Table 6. Band gap of some solids
Material	Eg (eV)
IrW₃	0
iridium (Ir)	0
ThIrSi	0
UIr	0
IrLaSi₂	0
Ir₃Y	0
IrSb₂	0.98
Ge₅Ir₃La₂	0
distrontium iridium tetroxide (Sr₂IrO₄)	0.62
TaIrSn	2.4